| Compound | Gap (eV) |
|---|---|
| SnS1.74Se0.26 | 1.92 |
| Zn0.97Cd0.03Se | 2.66 |
| CsGaSe3 | 2.17 |
| CuInSnSe4 | 0.71 |